Eg(Tb4O4Se3) = 1.38 eV.

Y2NiMnO6 has a bandgap of 1.68 eV.

What is the bandgap of Lu3Ga5O12? It is approximately 5.53 eV.

With a bandgap of around 2.88 eV, Bi2Mo3O12 is a semiconductor.

With a bandgap of around 1.0 eV, LaOBiS2 is a semiconductor.

The conduction band of AgNbO3 lies about 2.8 eV above its valence band.

Ag2BiO3 has a bandgap of about 1.25 eV.

The bandgap of Sn0.97Ni0.03O2 is 3.76 eV.

The bandgap of SmNbO4 is 4.95 eV.

It takes 1.9 eV to lift an electron across the bandgap of LaTaO2N.